SrSiN₂
Band-gap energy: 4.2 eV

SrPd₂Sb₂
Band-gap energy: 0 eV

SrZnGeS₄
Band-gap energy: 3.63 eV

SrZnSiSe₄
Band-gap energy: 1.93 eV

strontium magnesium molybdate
Band-gap energy: 2.7 eV

strontium hafnate (SrHfO₃)
Band-gap energy: 6.1 eV

Sr₃Fe₂Cl₂O₅
Band-gap energy: 2.2 eV

SrPd₃O₄
Band-gap energy: 0.22 eV

Sr2Ti0.6Mn0.4O4
Band-gap energy: 1.8 eV

Ba0.6Sr0.4TiO3
Band-gap energy: 3.1 eV